Measured properties

| compound | value [A^3/atom], measured |
|---|---|
| BaSi2 (Pnma): Volume per atom of BaSi2 in the trigonal P-3m1 (EuGe2-type) phase at ambient pressure, smaller than the 28.99 A^3 per atom of the orthorhombic Pnma phase | 25.21 |